Zr3Pb has a bandgap of 0 eV. It is a metal. Consider BaHf0.331Zr0.669S3, which has a bandgap of 1.88 eV. For ZrSnS3, the bandgap is 1.16 eV. The conduction band of Ba3Zr2S7 lies about 1.28 eV above its valence band. Sb2Zr3 is a metal (Eg = 0 eV). Zr2Fe is metallic, so its bandgap is 0 eV.